CaTe is known to have a band gap of 4.1 eV. PbIn₆Te₁₀ possesses a band gap of about 1.08 eV.